Experimental results

[experimental] ScN (Fm-3m, powder): bulk modulus = 221 GPa
[experimental] CuInTe2 (I-42d, at room temperature): bulk modulus = 45 GPa
[experimental] CaTe (Fm-3m): bulk modulus = 41.8 GPa
[experimental] AlN (P63mc, powder, wurtzite): bulk modulus = 208 GPa
[experimental] HgGa2Se4 (I-4, powder): bulk modulus = 39 GPa
[experimental] Ni2B (I4/mcm, powder): bulk modulus = 236.8 GPa
[experimental] Gd2Sn2O7 (Fd-3m, powder): bulk modulus = 192.8 GPa
[experimental] CoN2 (Pnnm): bulk modulus = 216 GPa
[experimental] SrCeO3 (Pnma, powder, orthorhombic perovskite (Pbnm)): bulk modulus = 110.1 GPa
[experimental] PbO (P4/nmm, powder): bulk modulus = 23.1 GPa
[experimental] RbCaF3 (Pm-3m, powder, 295 K): bulk modulus = 50 GPa
[experimental] MgH2 (Pbcn, 295 K): bulk modulus = 44 GPa
[experimental] InNbO4 (P2/c, powder): bulk modulus = 179 GPa
[experimental] CaTiO3 (Pnma): bulk modulus = 180.6 GPa
[experimental] SmS (Fm-3m): bulk modulus = 50.3 GPa
[experimental] Ba0.667La0.333FeO2.833 (Pm-3m): bulk modulus = 160 GPa
[experimental] CaSO4 (Cmcm, 295 K): bulk modulus = 54.9 GPa
[experimental] In2Se3 (P61, powder): bulk modulus = 28.2 GPa
[experimental] Nb3Sn0.90 (Pm-3n, A15 cubic, 300 K): bulk modulus = 148 GPa
[experimental] ZnAu2C4N4 (P6422, give or take 1.6, at 298 K): bulk modulus = 16.7 GPa
[experimental] MoS2 (P63/mmc, powder): bulk modulus = 53.4 GPa
[experimental] Mg0.975Al0.102Si0.922O2.974 (Pnma, doped, orthorhombic distorted perovskite, 300 K): bulk modulus = 246.3 GPa
[experimental] Fe2Ni (Fm-3m, 298 K): bulk modulus = 101.6 GPa
[experimental] KF (Fm-3m): bulk modulus = 31.6 GPa
[experimental] Ti3N4 (I-43d): bulk modulus = 290 GPa
[experimental] Cu2CoHf3S8 (Fd-3m, 298 K): bulk modulus = 56.5 GPa
[experimental] Ru (P63/mmc, powder, hcp, 300 K): bulk modulus = 319.1 GPa
[experimental] CeAl3 (P63/mmc): bulk modulus = 41 GPa
[experimental] HoB4 (P4/mbm, powder, 295 K): bulk modulus = 177.7 GPa
[experimental] Rb2AgCl3 (Pnma, 293 K): bulk modulus = 19.5 GPa
[experimental] Os (P63/mmc, powder): bulk modulus = 399 GPa
[experimental] B (Pnnm, gamma-B, orthorhombic): bulk modulus = 227 GPa